{"formula": "GdFeO3 (Pnma, of the Fe moments, for Fe)", "source": "experimental", "Néel temperature [K]": 661}
{"formula": "CuMnO2 (C2/m, roughly, of the Mn moments, by neutron diffraction, on a powder, for Mn)", "source": "experimental", "Néel temperature [K]": 65}
{"formula": "V3O5 (P2/c)", "source": "experimental", "Néel temperature [K]": 75}
{"formula": "CeP (Fm-3m, from the heat capacity)", "source": "experimental", "Néel temperature [K]": 10}
{"formula": "Rh3Sm7 (P63mc, by magnetic and transport measurements, on a single crystal)", "source": "experimental", "Néel temperature [K]": 54}
{"formula": "CsNiF3 (P63/mmc, from the specific heat, on a single crystal)", "source": "experimental", "Néel temperature [K]": 2.7}
{"formula": "Mn(AsO3)2 (P-31m)", "source": "experimental", "Néel temperature [K]": 13}
{"formula": "ScFeO3 (R3c)", "source": "experimental", "Néel temperature [K]": 545}
{"formula": "GdMnO3 (Pnma, of the Mn moments, by heat capacity, on a single crystal, for Mn)", "source": "experimental", "Néel temperature [K]": 42}
{"formula": "CuCrO4 (Cmcm, give or take 0.5, of the Cu moments, by heat capacity, on a powder, for Cu)", "source": "experimental", "Néel temperature [K]": 8.2}
{"formula": "NdMg (Pm-3m, by magnetisation measurements, on a single crystal)", "source": "experimental", "Néel temperature [K]": 61}
{"formula": "SmIr2Si2 (I4/mmm, from the specific heat, on a polycrystal)", "source": "experimental", "Néel temperature [K]": 39}
{"formula": "EuIn2As2 (P63/mmc, by neutron diffraction, on a single crystal)", "source": "experimental", "Néel temperature [K]": 18}
{"formula": "ReCl5 (P21/c, the upper of two magnetic transitions, by magnetic susceptibility and specific heat)", "source": "experimental", "Néel temperature [K]": 36}
{"formula": "TmMnO3 (Pnma, of the Mn moments, by neutron diffraction, on a powder, for Mn)", "source": "experimental", "Néel temperature [K]": 42}
{"formula": "CsVI3 (P63/mmc, by neutron scattering)", "source": "experimental", "Néel temperature [K]": 35}
{"formula": "YbMnO3 (Pnma, of the Mn moments, from the magnetic susceptibility, on a bulk sample, for Mn)", "source": "experimental", "Néel temperature [K]": 43}
{"formula": "Ca2RuO4 (Pbca, from the magnetic susceptibility, on a single crystal)", "source": "experimental", "Néel temperature [K]": 113}
{"formula": "LaVO3 (Pnma)", "source": "experimental", "Néel temperature [K]": 143}
{"formula": "InNiTm (P-62m, of the Tm moments, on a polycrystal, for Tm)", "source": "experimental", "Néel temperature [K]": 2.5}
{"formula": "PrMnGe (P4/nmm, roughly, of the Mn moments, by neutron diffraction, on a powder, for Mn)", "source": "experimental", "Néel temperature [K]": 410}
{"formula": "Ca2CoTeO6 (P21/c, on a powder)", "source": "experimental", "Néel temperature [K]": 10}
{"formula": "GdCo2Si2 (I4/mmm, of the Gd moments, for Gd)", "source": "experimental", "Néel temperature [K]": 45}
{"formula": "CuF2 (P21/c, give or take 9, by neutron diffraction, on a powder)", "source": "experimental", "Néel temperature [K]": 72}
{"formula": "EuIrSi3 (I4mm, of the Eu moments, by heat capacity, on a polycrystal, for Eu)", "source": "experimental", "Néel temperature [K]": 52}
{"formula": "Cs3Fe2Br9 (P63/mmc, by magnetic susceptibility)", "source": "experimental", "Néel temperature [K]": 13}
{"formula": "UAs (Fm-3m, from the heat capacity)", "source": "experimental", "Néel temperature [K]": 123}
{"formula": "Ce3TiSb5 (P63/mcm, of the Ce moments, by specific heat, on a single crystal, for Ce)", "source": "experimental", "Néel temperature [K]": 5.3}
{"formula": "EuRh2As2 (I4/mmm, of the Eu moments, by magnetic susceptibility, on a single crystal, for Eu)", "source": "experimental", "Néel temperature [K]": 47}
{"formula": "MnPS3 (C2/m, roughly, from the magnetic susceptibility, on a single crystal)", "source": "experimental", "Néel temperature [K]": 78}
{"formula": "Ho2Ni12P7 (P-6, give or take 0.5, of the Ho moments, by magnetometry and neutron diffraction, on a powder, for Ho)", "source": "experimental", "Néel temperature [K]": 10}
{"formula": "CePd2Ge2 (I4/mmm, by magnetic susceptibility and heat capacity, on a single crystal)", "source": "experimental", "Néel temperature [K]": 5.1}